| Crystal | Band-gap energy (eV) |
|---|---|
| Cu2GeS0.6Se2.4 | 1.07 |
| SrHgGeSe4 | 2.42 |
| Tl4PbSe3 | 0.34 |
| BaHgSe2 | 1.56 |
| manganese monoselenide | 2.5 |
| Rb2MnP2Se6 | 2.41 |